Band gap
- RbI: 6.1 eV
- RbAu(IO3)4: 2.5 eV
- RbHfCuS3: 1.7 eV
- RbC8: 0 eV
- RbAgSe4: 1.58 eV
- RbBiGeS4: 2.23 eV
- Rb2SnBr5.5I0.5: 2.29 eV
- Rb2Sn2S8: 2.16 eV
- Rb7Sb3Cl16: 3.27 eV
- Rb3Ta2AsS11: 2.21 eV